The bandgap of GeO2 (rutile) is about 4.68 eV.

For RbIO3, $E_g$ = 4.0 eV.

ThSeO is a semiconductor. Its bandgap is about 1.65 eV.

The conduction band of KTaO3 (perovskite) lies approximately 3.57 eV above its valence band.

BeO is an insulator with a bandgap of 10.6 eV.

Ag2Mo3Te3O16 exhibits a bandgap of about 2.85 eV.